Values from experiment

C2NiTb (Amm2, of the Tb moments, for Tb) | experimental | Néel temperature 25 K
C3Cr2Er2 (C2/m, give or take 0.5, of the Er moments, by neutron diffraction, on a powder, for Er) | experimental | Néel temperature 6.8 K
CeGaPt (Pnma, by magnetic susceptibility) | experimental | Néel temperature 2.9 K
KFeS2 (C2/c, by neutron diffraction and heat capacity) | experimental | Néel temperature 250 K
LuVO3 (Pnma, by magnetometry and heat capacity, on a single crystal) | experimental | Néel temperature 109 K
Gd2Ti2O7 (Fd-3m, from the heat capacity, on a polycrystal) | experimental | Néel temperature 0.97 K
Sr2NiMoO6 (I4/m, of the Ni moments, by neutron diffraction, on a powder, for Ni) | experimental | Néel temperature 81.2 K
RbVCl3 (P63/mmc, give or take 1, by neutron scattering) | experimental | Néel temperature 19 K